HgSO4
Band gap: 4.13 eV

SrHgGeSe4
Band gap: 2.42 eV

Hg3AsS4Br
Band gap: 2.43 eV

BaHgSnSe4
Band gap: 1.98 eV